Cs5Cu3Cl6I2 is a wide-gap material whose bandgap is approximately 3.74 eV.

For Rb4CuSb2Cl12, Eg = 0.9 eV.

The conduction band of Cu3PS3Se lies 2.06 eV above its valence band.

How wide is the bandgap in Cu2ZnSnS1.84Se2.16? It's 1.27 eV.

For La5Cu6O4S7, Eg = 2.0 eV.

The valence and conduction bands of Cu3AsS4 are separated by 1.24 eV.